Bandgap
- U3Si: 0 eV
- Mg3Al2Si3O12: 8.7 eV
- Mn15Si26: 0.7 eV
- RhSi3Th: 0 eV
- Cu1.93Zn0.98Si1.03Se4: 2.22 eV
- Cr5Si3: 0 eV